Band gap
- CeIrIn₅: 0 eV
- Rb₂CuCl₂Br₂: 1.88 eV
- Cs₂UCl₆: 3.17 eV
- AgCl: 3.2 eV
- Cs₄MnSb₂Cl₁₂: 2.98 eV
- CuAlBr₃Cl: 4.39 eV
- CdCl₂: 6.4 eV
- TlCl: 3.2 eV
- Hg₃Te₂UCl₆: 2.6 eV
- Hg₃Te₂Cl₂: 2.63 eV